{"formula": "Ti5.032Si2.536Al0.432 (P63/mcm)", "source": "lab-measured", "unit cell": "a = 7.49 Å, c = 5.17 Å"}
{"formula": "Cr2Ni3B6 (Cmmm)", "source": "lab-measured", "unit cell": "a = 2.97 Å, b = 20.34 Å, c = 3.01 Å"}
{"formula": "Ba2NiC6O24N2H24 (P-1, 294 K)", "source": "lab-measured", "unit cell": "9.9 Å³ per atom"}
{"formula": "NaB5H5 (P21/c)", "source": "lab-measured", "unit cell": "10.1 Å³ per atom"}
{"formula": "Sc3As2 (Pnma)", "source": "lab-measured", "unit cell": "a = 7.14 Å, b = 3.87 Å, c = 14.71 Å"}
{"formula": "Ho26Ru8In9 (P4/mbm, polycrystal)", "source": "lab-measured", "unit cell": "a = 11.72 Å"}
{"formula": "Co2FeSi (Fm-3m, L2_1 full-Heusler)", "source": "lab-measured", "unit cell": "a = 5.65 Å"}
{"formula": "Si2Ag6O7 (P21)", "source": "lab-measured", "unit cell": "13.7 Å³ per atom"}
{"formula": "K2Te2As (Pnma)", "source": "lab-measured", "unit cell": "a = 19.98 Å, b = 8.29 Å, c = 9.08 Å, 37.6 Å³ per atom"}
{"formula": "Li3SbO4 (P2/c, powder)", "source": "lab-measured", "unit cell": "a = 5.16 Å, b = 6.09 Å, c = 5.14 Å"}
{"formula": "VZn2P2O9 (I4cm, 293 K)", "source": "lab-measured", "unit cell": "a = 8.92 Å, c = 9.04 Å, 12.9 Å³ per atom"}
{"formula": "TiN (Fm-3m)", "source": "lab-measured", "unit cell": "a = 4.24 Å, 9.6 Å³ per atom"}
{"formula": "AgH8C3Br2N (P21/c, 293 K)", "source": "lab-measured", "unit cell": "12.2 Å³ per atom"}
{"formula": "Bi8Te9 (R-3m)", "source": "lab-measured", "unit cell": "a = 4.41 Å, c = 103 Å"}
{"formula": "YbIr3Si7 (R-3c, rhombohedral, hexagonal setting, hexagonal setting, 173 K)", "source": "lab-measured", "unit cell": "a = 7.56 Å, c = 20.07 Å"}
{"formula": "EuGa2Te4 (Imma, 295 K)", "source": "lab-measured", "unit cell": "a = 11.56 Å"}
{"formula": "NpN (Fm-3m, 300 K)", "source": "lab-measured", "unit cell": "a = 4.9 Å"}
{"formula": "Ba3.00N0.94O0.040Bi1.00 (P63/mmc)", "source": "lab-measured", "unit cell": "a = 7.61 Å, c = 6.68 Å"}
{"formula": "SrBiBrO2 (Cmcm)", "source": "lab-measured", "unit cell": "a = 5.77 Å, b = 12.82 Å, c = 5.65 Å"}
{"formula": "Cd4BiB3O10 (Cm, 293 K)", "source": "lab-measured", "unit cell": "12.2 Å³ per atom"}
{"formula": "CuTe (Pmmn, powder)", "source": "lab-measured", "unit cell": "a = 3.15 Å"}
{"formula": "SmRhIn2 (Cmcm, polycrystal)", "source": "lab-measured", "unit cell": "c = 7.88 Å"}
{"formula": "NaZn0.5Sn1.5O4 (Pnma, 298 K)", "source": "lab-measured", "unit cell": "a = 9.44 Å, b = 3.11 Å, c = 11.14 Å"}
{"formula": "H4C3N (P21/c, 296 K)", "source": "lab-measured", "unit cell": "9.2 Å³ per atom"}
{"formula": "SrSb2 (P21/m)", "source": "lab-measured", "unit cell": "a = 4.89 Å, b = 4.28 Å, c = 9.18 Å"}
{"formula": "LaAl20V2 (Fd-3m, 293 K)", "source": "lab-measured", "unit cell": "a = 14.62 Å, 17.0 Å³ per atom"}
{"formula": "Cs2PdC2 (P-3m1, powder)", "source": "lab-measured", "unit cell": "c = 5.3 Å"}
{"formula": "PbF2 (Pnma)", "source": "lab-measured", "unit cell": "a = 6.43 Å, b = 3.89 Å, c = 7.64 Å, 15.9 Å³ per atom"}
{"formula": "Cu3AsS4 (Pmn21)", "source": "lab-measured", "unit cell": "a = 7.4 Å, b = 6.43 Å, c = 6.14 Å, 18.3 Å³ per atom"}
{"formula": "K4UP2O10 (P42/nmc)", "source": "lab-measured", "unit cell": "a = 6.99 Å, c = 11.87 Å, 17.0 Å³ per atom"}
{"formula": "ZnH4C4S4N6 (P212121, 293 K)", "source": "lab-measured", "unit cell": "a = 8.27 Å, b = 11.15 Å, c = 11.23 Å, 13.6 Å³ per atom"}
{"formula": "SrMo0.93Co0.07O4 (I41/a)", "source": "lab-measured", "unit cell": "a = 5.38 Å, c = 12.04 Å"}